LaAl₃Au
Forbidden gap: 0 eV

LaZrO₂N
Forbidden gap: 2.8 eV

LaCo₉Si₄
Forbidden gap: 0 eV

LaOI
Forbidden gap: 4.82 eV